Energy gap
- GaTe0.6Se0.4: 1.78 eV
- AuIn5Te8: 0.77 eV
- Cd0.95Mn0.05Te: 1.66 eV
- KAgTeS3: 2.4 eV
- lanthanum orthotellurate (La2TeO6): 4.3 eV
- CoGeTe: 0.6 eV
- Ge30P16Te8: 0.62 eV
- bismuth tellurium iodide (BiTeI): 0.38 eV
- caesium telluride: 3.3 eV
- Ba3Ge2O4Te3: 2.08 eV